What is the gap of ytterbium manganite (YbMnO3)? It is 1.35 eV.

What is the gap of manganese metal? It has none, as it is a metal.

EuMn2P2 is characterized by a gap of 0.68 eV.

The valence and conduction bands of Mn(SbO2)2 are separated by around 2.65 eV.

Mn3B4 is a metal, with no gap.

How wide is the gap in trimanganese tellurate? It's 2.6 eV.

How wide is the gap in MnCd4Te5? It's 1.72 eV.

For Mn3AlN, the gap is zero.

For manganese disulphide, the gap is about 2.0 eV.

UMn2 is a metal (Eg = 0 eV).